Measured properties

compound & method & value [A] \\
\hline
FeSe2 (Pnnm): Lattice constant c (Pnnm) under 1.7 GPa at room temperature (3.5859 A at ambient pressure) & experiment & 3.5663 \\
BaTiO3 (Pm-3m, film): Mean interplanar spacing per perovskite cell along the growth direction of a (001) BaTiO3/BaZrO3 superlattice with equal layers, 6.67 nm BaTiO3 and 6.65 nm BaZrO3 (period 13.32 nm, about 16 cells of each); the spacing itself, not a change, lying between bulk BaTiO3 (a 3.992, c 4.036 A) and bulk BaZrO3 (4.192 A) & experiment & 4.084 \\
Ni (Fm-3m, polycrystal): Distance from substitutional Ru to its second-neighbour Ni shell in fcc Ni with 5 at.% Ru (uncertainty 0.02 A; the same as in pure Ni within error) & experiment & 3.52 \\
Sm2MnNiO6 (P21/c, film): Out-of-plane lattice constant (long axis c of the P21/n cell) of a nearly random film with 47% Ni/Mn antisite disorder (Ni and Mn swapped, by EXAFS); unchanged within the 0.003 A error from 7.608 A at 5% & experiment & 7.605 \\
Nb3Sn (Pm-3n, powder): Cubic lattice constant of the most Si-rich A15 Nb3(Sn,Si) alloy of a series that reaches the limit of about 50% of the Sn replaced by Si; Si shrinks the cell, from 5.292 A at the Sn-rich end of the series to this value & experiment & 5.235 \\
Zn2V2O7 (C2/m, powder, 295 K): Lattice constant c of the C2/m (beta) phase under a hydrostatic pressure of 1.08 GPa at room temperature (absolute value, cell with monoclinic angle 106.1 degrees) & experiment & 4.966 \\
Te2Pd (P-3m1, powder): Lattice constant c under a hydrostatic pressure of 7.95 GPa at room temperature, down from 5.1511 A at zero pressure & experiment & 4.9281 \\
GeTe (Fm-3m, 293 K): Lattice constant a of the Pnma phase (GeTe-III, beta-GeSe type, 4 formula units per cell) that forms from rocksalt GeTe under pressure, measured at 18.8 GPa & experiment & 7.369 \\
TaB2 (P6/mmm, polycrystal): Lattice constant a of strongly boron-deficient TaB2 (boron vacancies; coexisting with Ta3B4), against 3.067 A for a boron-rich sample of about TaB2.03: boron deficiency lengthens a by about 1.0%. The microprobe gave TaB1.29, which probably overstates the vacancy content & experiment & 3.098 \\
Ni (Fm-3m, polycrystal): Re-Ni nearest-neighbour distance around substitutional Re in fcc Ni with 2 at.% Re, at low temperature (neighbours relax outward from the pure Ni distance) & experiment & 2.504 \\
SrNbO3 (Pm-3m, powder): Shorter edge a of the pseudo-tetragonal perovskite subcell of orthorhombic, octahedrally tilted SrNbO3; the tilting splits the cubic edge into a = 4.025 A and c = 4.032 A. Neutron data on this form fit Cmcm and Pnma equally well, and the authors chose Pnma for its smaller cell; the subcell does not depend on that choice & experiment & 4.025 \\
RuO2 (P42/mnm, powder): Distance from Co on the Ru site to its two nearest metal neighbours (Ru), along the c axis, in rutile RuO2 with 20% of the Ru replaced by Co (±0.05 Å) & experiment & 3.05 \\
InCuSe2 (I-42d): Measured (400) plane spacing (a/4) of chalcopyrite Cu0.9In0.9Mn0.2Se2, in which Mn replaces 10% of both Cu and In; up from 1.4445 Å in undoped CuInSe2 & experiment & 1.4483 \\
CeO2 (Fm-3m, powder, 295 K): Mean Nd–O first-shell distance around Nd on the Ce site in CeO2 with 5 mol% Nd and compensating oxygen vacancies (longer than the mean Ce–O distance of 2.3575 Å in the same sample) & experiment & 2.448 \\
SbSeI (Pnma, Pnam setting): Spacing of the (040) planes in the Pnam setting (a quarter of the longest axis, c in Pnma) when 75% of the Se in SbSeI is replaced with S; down from 2.606 A in pure SbSeI in the same study (2.536 A in SbSI) & experiment & 2.555 \\
CoTe2 (Pnnm, powder): In-plane lattice constant a of CoTe2 in the octahedral 1T structure (CdI2 type, P-3m1), formed from the Pnnm marcasite phase by prolonged milling; absolute value, not a difference & experiment & 3.8326 \\